The band gap of AgGaSnSe4 (1.7 eV) is narrower than that of Cs2MgGe3Se8 (2.04 eV).

Cu2GeS1.2Se1.8 is characterized by a band gap of 1.26 eV.

What is the band gap of YbMo6Se8? It has none, as it is a metal.

The band gap of gallium(II) selenide (GaSe) (2.05 eV) is narrower than that of Sr3Ge2O4Se3 (2.96 eV).